RuSb is metallic, so its energy gap is 0 eV.

SrRu4Sb12 has an energy gap of 0 eV. It is a metal.

It takes 3.84 eV to lift an electron across the energy gap of CsDyZnS3.

Y3GaS6 possesses an energy gap of about 2.88 eV.